Measured properties

When MgFe4NiO8 (Fd-3m) is measured, the unit cell is a = 8.34 Å.
Researchers measured Na2BSO4F3 (P-1, powder) and found that its unit cell is a = 6.6 Å, b = 6.63 Å, c = 6.63 Å.
Researchers measured U2CoH16O8F10 (P21/c, 294 K) and found that its unit cell is 9.4 Å³ per atom.
Researchers measured Cs3SbO3 (P213, 293 K) and found that its unit cell is a = 9.14 Å, 27.2 Å³ per atom.